| Compound | Bandgap (eV) |
|---|---|
| La3Rh4Sn13 | 0 |
| AgRhO2 | 1.7 |
| rhodium diphosphide (RhP2) | 1.0 |
| elemental rhodium | 0 |